Values from experiment

Cr2GaN (P63/mmc, powder) by measurement -> unit cell a = 2.88 Å, c = 12.72 Å
C10H10Cl4N2O2U (P-1, 298 K) by measurement -> unit cell 13.2 Å³ per atom